Table 6. Band gap of some solids
Material	E_g (eV)
Cs5P5Se12	2.17
Cs2NaLa0.995Ce0.005Br6	5.95
Cs4CuSb2Cl12	1.0
Cs2SnI2Cl2	2.62